CsBiGeS₄
Band gap: 2.28 eV

Cs₄PbBr₆
Band gap: 3.9 eV

Cs₂Hg₃S₄
Band gap: 2.81 eV

Cs₂HfCl₆
Band gap: 5.6 eV